Mo0.5Tc0.5 is a metal, with no energy gap.

The valence and conduction bands of LiLu(MoO4)2 are separated by around 3.58 eV.

The energy gap of Mo3Os is 0 eV, as it is metallic.

KMo6S8 has an energy gap of 0 eV. It is a metal.

Another example is Pb2MoO5, with an energy gap of about 4.25 eV.

The energy gap of InMo6Se8 is 0 eV, as it is metallic.